Some typical values of the gap are 0 eV for ruthenium oxide and 3.2 eV for Sr3Ti2O7.